RuTe2 is characterized by a band gap of about 0.25 eV.

The band gap in Ga2Se0.6Te2.4 amounts to around 1.2 eV.

Eg(TmTe) = 0.3 eV.

MoTe2 (Eg = 1.0 eV) is a semiconductor.